GeS0.63Se0.37
Energy gap: 1.42 eV

Cu2CdGeS2.4Se1.6
Energy gap: 1.75 eV

BaCu2S2
Energy gap: 2.3 eV

NaInS2
Energy gap: 2.3 eV

Cu3LuS3
Energy gap: 1.5 eV

CaCe2S4
Energy gap: 2.15 eV